Bi2Te3 (R-3m, 295 K): Pressure below which Bi2Te3 reverts from its high-pressure phases to R-3m on decompression from about 23 GPa at room temperature (on compression R-3m goes to C2/m above 7.4 GPa) | experimental | value 5 GPa
Cs2AgBiBr6 (Fm-3m, powder, cubic double perovskite (elpasolite)): loss of average cubic Fm-3m symmetry, from splitting of the cubic (400) peak at 2.4 GPa; still cubic at 2.1 GPa | experimental | value 2.4 GPa